[experimental] PdSe2 (Pbca): Activation energy of the acceptor level assigned to Ir on the Pd site, measured upward from the valence band maximum, at about 5e17 Ir per cm3; upper end of the 61-68 meV range from Arrhenius fits of resistivity and Hall carrier density: value = 68 meV
[experimental] Ba3Cr2O8 (R-3m): Antiferromagnetic exchange constant within the Cr5+ dimers (positive = antiferromagnetic) from susceptibility, with 93% of the Ba replaced by Sr (Ba0.2Sr2.8Cr2O8): 4.79 meV, against earlier values of 2.17 meV for Ba3Cr2O8 and 5.34 meV for Sr3Cr2O8; the change with Sr content is not linear: value = 4.79 meV
[experimental] CdSiAs2 (I-42d): Depth of the donor level in In-doped n-type CdSiAs2, measured from the conduction-band edge (positive means below the edge); attributed to In on a Cd site; doping-level amount of In, concentration not stated in the abstract: value = 630 meV
[experimental] InP (F-43m, nanostructure, 15 K): Band gap of wurtzite InP minus that of zinc-blende InP, from band-edge photoluminescence at 15 K (1.49 eV against 1.418 eV); positive means the wurtzite gap is wider: value = 80 meV
[experimental] FeSi (P213, powder, 100 K): Mean phonon energy (neutron-weighted density of states, 100 K) of FeSi with 10% of the Fe replaced by Os, down from 33.8 meV in undoped FeSi: value = 33.1 meV
[experimental] WS2 (P63/mmc, film, 1 layer, 300 K): Blue shift of the room-temperature exciton photoluminescence peak of monolayer WS2 with about 0.6% Fe substituting for W, doped minus undoped; positive means higher energy. The authors attribute it to weaker trion emission, not to a wider gap: value = 13 meV
[experimental] Bi (R-3m, film): Band gap (positive = gap, negative = band overlap) fitted to Hall carrier density versus temperature, for a Bi/Sb superlattice of 10 A Bi / 2 A Sb with (0001) interfaces; the same fit, of limited absolute accuracy, gives -25 meV for a pure Bi film: value = -20 meV
[experimental] MnBi (P63/mmc, 5 K): Heisenberg exchange constant J4 in ferromagnetic MnBi between fourth Mn neighbours, two Mn planes apart along c (2 neighbours, 6.110 A); H = sum over pairs of J Si.Sj, negative favours parallel spins; zero within its error of 0.18 meV: value = -0.12 meV
[experimental] PdSe2 (Pbca): Activation energy of the acceptor level assigned to Ir on the Pd site, measured upward from the valence band maximum, at about 5e17 Ir per cm3; lower end of the 61-68 meV range from Arrhenius fits of resistivity and Hall carrier density: value = 61 meV
[experimental] GaP (F-43m): Electron binding energy of the isolated Ge donor on a Ga site in GaP: depth of its ground state below the conduction band minimum (positive means inside the gap), at dilute doping: value = 201.5 meV
[experimental] GaTe (C2/m, 12 K): Height above the valence band maximum of the shallower of two acceptor levels in as-grown p-type GaTe that are commonly attributed to Ga vacancies (defect identity and site not established directly): value = 102 meV
[experimental] PbSe (Fm-3m, film, 295 K): Increase of the room-temperature band gap of PbSe when 11% of Pb is replaced by Ge (alloy minus PbSe, annealed epitaxial films): value = 42 meV